Band-gap energy
- BaLa4Ti4O15: 3.85 eV
- Si2Al4O4N4: 5.0 eV